Take the band gap of Ba2WO5 to be about 3.9 eV.

NaBa4Ge3S10Cl is a wide-gap material whose band gap is approximately 3.49 eV.

The band gap of Ba2As1.25Sb0.75S5 is approximately 1.82 eV.

Another example is Ba2Mg(BO2)6, with a band gap of approximately 6.97 eV.